CuIr₂S₄ has a band gap of about 0.15 eV. Cu0.735Ga0.71Ge0.285S2 is a semiconductor whose band gap is around 2.11 eV. K₂Au₄CdS₄ (E_g = 2.79 eV) is a semiconductor. E_g(PbTe0.55Se0.35S0.1) = 0.32 eV.